The valence and conduction bands of mercury thioindate are separated by around 2.0 eV. The forbidden gap is 2.53 eV in Hg₄BiSe₂Cl₅, against 0.86 eV in HgIn₂Te₄. Tl₂Hg₃Se₄ has a forbidden gap of 1.57 eV.